Reported measurements

Cu (Fm-3m, 298 K) | measured | longitudinal speed of sound 4.726 km/s
Mg (P63/mmc) | measured | longitudinal speed of sound 5.74 km/s
CuCdInSe3 (F-43m, 295 K) | measured | longitudinal speed of sound 3.966 km/s
Pd (Fm-3m, polycrystal) | measured | longitudinal speed of sound 4.68 km/s
RbI (Fm-3m, 298 K) | measured | longitudinal speed of sound 2.245 km/s
V5Si3 (I4/mcm) | measured | longitudinal speed of sound 7.818 km/s
NaAl(SiO3)2 (C2/c) | measured | longitudinal speed of sound 8.77 km/s
AgInTe2 (I-42d, ceramic, diamond-like) | measured | longitudinal speed of sound 3.159 km/s
PbS (Fm-3m, 295 K) | measured | longitudinal speed of sound 3.649 km/s
Mg2GeO4 (Pnma, polycrystal, 98.3% dense, 293 K) | measured | longitudinal speed of sound 7.4 km/s